The conduction band of SnS1.4Se0.6 lies 1.65 eV above its valence band.

The valence and conduction bands of SrZnSnS₄ are separated by 2.83 eV.

For Rb2SnBr5.5I0.5, the forbidden gap is about 2.29 eV.

SnZrSe₃ is a semiconductor. Its forbidden gap is 1.07 eV.

Zr₅Sn₃ is metallic, so its forbidden gap is 0 eV.

The forbidden gap in Ba₂SnS₃F₂ amounts to about 3.21 eV.

For IrSn₂, the forbidden gap is zero.

It takes approximately 0.6 eV to lift an electron across the forbidden gap of SnSe0.8Te0.2.

The forbidden gap in SnIn₄S₈ amounts to approximately 2.0 eV.

For CsSnBr₂Cl, the forbidden gap is approximately 2.1 eV.